Values from experiment

composition, source, unit cell
VPNO6 (Pbca), lab-measured, "a = 6.81 Å, b = 9.26 Å, c = 17.73 Å, 15.5 Å³ per atom"
MnNi1.75Sb (Fm-3m), lab-measured, a = 6.01 Å
CeSbS2Br2 (P21/c), lab-measured, 28.1 Å³ per atom
Hf (P63/mmc), lab-measured, "a = 3.2 Å, c = 5.05 Å, 22.3 Å³ per atom"
"SnTe (Fm-3m, powder)", lab-measured, a = 6.32 Å
SmTiGe (P4/nmm), lab-measured, "a = 4.08 Å, c = 7.75 Å, 21.4 Å³ per atom"
Ti5.064Ge2.559Al0.377 (P63/mcm), lab-measured, "a = 7.57 Å, c = 5.23 Å"
"Dy2NiAl4Ge2 (I4/mmm, polycrystal)", lab-measured, a = 4.13 Å
"C9H6OS (Pc, 293 K)", lab-measured, 11.0 Å³ per atom
"CuRh2O4 (I41/amd, powder, tetragonally distorted spinel, 300 K)", lab-measured, "a = 6.18 Å, c = 7.9 Å"
K3SbSe3 (P213), lab-measured, "a = 9.79 Å, 33.5 Å³ per atom"
"Cs3GeSe3 (C2/c, 293 K)", lab-measured, 37.6 Å³ per atom
"CdH4C2IN5 (P21/c, 293 K)", lab-measured, 13.9 Å³ per atom
Mg2SnO4 (Fd-3m), lab-measured, a = 8.6 Å
"KNaWO2F4 (P4/nmm, 100 K)", lab-measured, "a = 5.86 Å, c = 8.49 Å"
K3Ag3As2 (R-3m), lab-measured, "a = 5.99 Å, c = 21.35 Å, 27.6 Å³ per atom"
"C6BrNF4 (P21/c, 100 K)", lab-measured, 13.6 Å³ per atom
VO2 (Pnma), lab-measured, c = 4.9 Å
"BaNaSbS3 (P21/c, 296 K)", lab-measured, 27.0 Å³ per atom
"SiH9C3Cl (P21/m, 157 K)", lab-measured, 11.7 Å³ per atom
"As2O3 (Fd-3m, 295 K)", lab-measured, "a = 11.07 Å, 17.0 Å³ per atom"
"Cs3Bi7Se12 (Cm, 293 K)", lab-measured, "a = 27.73 Å, b = 4.18 Å, c = 13.29 Å"
LiHg (Pm-3m), lab-measured, "a = 3.29 Å, 17.8 Å³ per atom"
"La3WCl3O6 (P63/m, 293 K)", lab-measured, "a = 9.4 Å, c = 5.43 Å, 16.0 Å³ per atom"
"C44H28 (P-1, 200 K)", lab-measured, "a = 7.6 Å, b = 9 Å, c = 11.03 Å"
"CsReF6 (R-3, 293 K)", lab-measured, a = 7.85 Å
"NaFe0.977Co0.023As (P4/nmm, 298 K)", lab-measured, "a = 3.95 Å, c = 7.04 Å"
RbLaO2 (R-3m), lab-measured, "a = 3.74 Å, c = 19.64 Å, 19.8 Å³ per atom"
"C6H6N4O2 (P-1, 153 K)", lab-measured, "a = 5.03 Å, b = 7.1 Å, c = 10.12 Å"
Nd4Se3O4 (Amm2), lab-measured, b = 3.99 Å
"C (P63/mmc, hexagonal graphite)", lab-measured, c = 6.71 Å
"KAu4In2 (I4/mcm, 293 K)", lab-measured, "a = 8.67 Å, c = 8.37 Å"